Experimental results

[experimental] Ti2InC (P63/mmc, powder, 295 K): Linear pressure coefficient of the relative cell volume V/V0 (negative: the cell shrinks under compression), from the fit V/V0 = 1 + beta*P + gamma*P^2 with gamma = +2.8e-5 per GPa^2, quasi-hydrostatic pressure up to 53 GPa: value = -0.0053 1/GPa
[experimental] NbS2 (R3m, 3-layer polytype, powder, along a): Linear compressibility along a (within the layers), -(1/a0) da/dP, from a linear fit up to 1.5 GPa of hydrostatic pressure; positive means a shrinks; uncertainty 0.0003 per GPa: value = 0.0039 1/GPa
[experimental] BN (P63/mmc, powder): Initial slope d(c/c0)/dP of the relative interlayer lattice constant of hexagonal BN under hydrostatic pressure at room temperature, the linear term of a cubic polynomial fit over 0-9.5 GPa; negative means contraction: value = -0.0284 1/GPa
[experimental] C (P63/mmc, in the basal plane): Logarithmic pressure derivative d ln m*/dP of the in-plane cyclotron mass of the majority holes in semimetallic graphite, hydrostatic pressure up to 1.7 GPa; positive means heavier under compression; uncertainty 0.05 per GPa: value = 0.24 1/GPa
[experimental] Al2SiO5 (Pnma): Linear compressibility of the mean Al-O bond in sillimanite's AlO6 octahedron under hydrostatic pressure, 0 to 5.29 GPa; positive means the bond shortens: value = 0.00204 1/GPa
[experimental] FeSb2 (Pnnm, powder, along b): Linear compressibility of the b axis (Pnnm, b = 6.53 A) under hydrostatic pressure (not biaxial strain), -(1/b)(db/dP) at zero pressure from data up to 7.14 GPa; positive means the axis shortens on compression: value = 0.00339 1/GPa
[experimental] Ti3GeC2 (P63/mmc, powder, 295 K): Linear coefficient of the relative lattice constant c/c0 against quasi-hydrostatic pressure P, from the fit c/c0 = 1 - 0.0016 P + 5e-6 P^2 (P in GPa, 0 to 51 GPa, room temperature); negative means c shrinks: value = -0.0016 1/GPa